Eg(HoVO4) = 3.79 eV. The band gap of In(PO3)3 is around 5.6 eV.